Reported measurements

[lab-measured] Ca3Al2Si3O12 (Ia-3d, cubic garnet): shear modulus = 107 GPa
[lab-measured] Cu3Sn (Pmmn): shear modulus = 46.7 GPa
[lab-measured] KZnF3 (Pm-3m): shear modulus = 39.2 GPa
[lab-measured] Ta (Im-3m, polycrystal): shear modulus = 68.8 GPa
[lab-measured] ZnS (F-43m, 295 K): shear modulus = 31.5 GPa
[lab-measured] Be2SiO4 (R-3): shear modulus = 98.9 GPa
[lab-measured] CuFeS2 (I-42d, ceramic, tetragonal chalcopyrite, 300 K): shear modulus = 26.94 GPa
[lab-measured] Li4Mg (Im-3m, 298 K): shear modulus = 6.6 GPa
[lab-measured] KF (Fm-3m): shear modulus = 16.7 GPa
[lab-measured] LiF (Fm-3m): shear modulus = 48.8 GPa
[lab-measured] Ni4Sb8.2Sn3.8 (Im-3, 99% dense, 295 K): shear modulus = 39.44 GPa
[lab-measured] Ag (Fm-3m): shear modulus = 29.5 GPa